Table 4. Band gap of some solids
Material	Eg (eV)
EuMn₂P₂	0.68
CsEuCl₃	2.91
EuCo₂P₂	0
EuErCuS₃	1.93